The band gap of CsBa2SnS4Cl is about 2.6 eV.

For Li2SnTeO6, E_g = 4.0 eV.